The band gap is 2.42 eV for CsAgCdS2, 2.3 eV for K2Cu2GeS4, 3.67 eV for La4Ge3S6O6, 2.5 eV for Y4Si3S12, 0.22 eV for Hf3Fe(CuS4)2 and 1.67 eV for KSbS2.